AgF2 has a forbidden gap of 2.2 eV.

The forbidden gap of AgBi(PS3)2 is 1.7 eV.